Rb2Gd4Cu4S9
Band-gap energy: 1.94 eV

FePS
Band-gap energy: 0.25 eV

LiLa3GeS7
Band-gap energy: 3.02 eV

AgTlS2
Band-gap energy: 1.1 eV

Li4CdGe2S7
Band-gap energy: 3.6 eV

Ce6Si4S17
Band-gap energy: 2.56 eV